Ag5P(S2Cl)2 is a semiconductor with a bandgap of about 2.71 eV.

Vanadium tetrasulfide (VS4) is known to have a bandgap of approximately 1.0 eV.